Ba₂AlSbS₅ is characterized by a band gap of 2.57 eV.

AuAl is a metallic conductor, and has no band gap.

Strontium hexaluminate (SrAl₁₂O₁₉) is known to have a band gap of 7.6 eV.

The band gap of ZnCu1.6Ag0.4SnSe4 is 0.95 eV.

Ag₂CdGeS₄ has a 2.32 eV band gap.

What is the band gap of Na0.3K0.7Ag2PS4? It is 2.89 eV.

CdAg is a metal, with no band gap.

How wide is the band gap in Ag₂BaGeS₄? It's 2.12 eV.

For AgTe₃, the band gap is zero.

The band gap in AgHgPS₄ amounts to approximately 2.63 eV.